{"formula": "YbB12 (Fm-3m, face-centered cubic, four-probe dc resistance)", "source": "experimental", "band gap [eV]": 0.011}
{"formula": "Ga4SnS7 (Pc)", "source": "experimental", "band gap [eV]": 3.1}
{"formula": "Hg3AsSe4Br (P63mc, optical absorption)", "source": "experimental", "band gap [eV]": 2.1}
{"formula": "Cs2AgBiBr6 (Fm-3m, film, cubic double perovskite (elpasolite), photothermal deflection spectroscopy)", "source": "experimental", "band gap [eV]": 2.2}
{"formula": "MoSe2 (P63/mmc, monolayer, scanning tunnelling spectroscopy, 6 K)", "source": "experimental", "band gap [eV]": 2.2}
{"formula": "Cd2GaAgSe4 (Pmn21, optical absorption edge, 293 K)", "source": "experimental", "band gap [eV]": 1.7}
{"formula": "Tl2CdGeSe4 (I-42m, polycrystal, optical absorption, 300 K)", "source": "experimental", "band gap [eV]": 1.5}
{"formula": "NbFeO4 (Pbcn, photoelectrochemical spectral response)", "source": "experimental", "band gap [eV]": 2.1}
{"formula": "WSe2 (P63/mmc, monolayer, 2H monolayer, scanning tunneling spectroscopy, 100 K)", "source": "experimental", "band gap [eV]": 2.2}
{"formula": "Mg(SbO3)2 (P42/mnm, powder, UV-vis diffuse reflectance)", "source": "experimental", "band gap [eV]": 4.0}
{"formula": "ZnOP0.001 (P63mc, nanostructure, diffuse reflectance)", "source": "experimental", "band gap [eV]": 3.2}
{"formula": "Ge0.908Sn0.092 (Fd-3m, nanostructure, diamond cubic random alloy, photoluminescence, 7 K)", "source": "experimental", "band gap [eV]": 0.6}